AgPbSbS3
Gap: 1.5 eV

CdYb2S4
Gap: 2.5 eV

CuIr2S4
Gap: 0.15 eV

ZnPS3
Gap: 3.4 eV

Li2EuGeS4
Gap: 2.54 eV

VS4
Gap: 1.0 eV